The band gap in CsCdTbSe3 amounts to around 2.67 eV.

The conduction band of La2SnSe5 lies 1.65 eV above its valence band.

The conduction band of Cu7GeSe5I lies about 1.37 eV above its valence band.

SrCdSnSe4 is a semiconductor. Its band gap is about 1.54 eV.

SnS1.88Se0.12 is a semiconductor with a band gap of 2.01 eV.

TbMo6Se8 has no band gap: it is a metal.